Another example is K₃Sb (α), with a bandgap of 1.1 eV.

With a bandgap of approximately 2.38 eV, K₂Na₂Sn₃S₈ is a semiconductor.

The accepted value for the bandgap of Na0.2K0.8AsSe2 is around 2.07 eV.

For potassium bromide (KBr), the bandgap is 7.4 eV.

KBe₂BO₃F₂ (Eg = 8.43 eV) is an insulator.

Cs1.96K0.04AgBiBr6 (Eg = 1.75 eV) is a semiconductor.